Eg(Mn3As2H26S8N10) = 2.46 eV. Ga0.25Al0.75As has a forbidden gap of 2.0 eV.